Measured properties

Experiments find that C8H4FNO (P21/c, 100 K) has a unit cell of 10.15 Å³ per atom.

Experiment gives Tm6ReO12 (R-3) a unit cell of a = 9.695 Å, c = 9.208 Å, 13.15 Å³ per atom.

Experiments find that CuC5ON3H5I (C2/c, 100 K) has a unit cell of 12.52 Å³ per atom.

Experiment gives PbZr0.4Ti0.6O3 (P4mm) a unit cell of a = 4.005 Å, c = 4.142 Å.